ZnSb2O6
Band gap: 3.38 eV

Nd4InSbS9
Band gap: 2.12 eV

ScPdSb
Band gap: 0.23 eV

AgSb0.3Bi2.7S5
Band gap: 0.6 eV

K2CsSb
Band gap: 1.0 eV

RuSb2
Band gap: 0.3 eV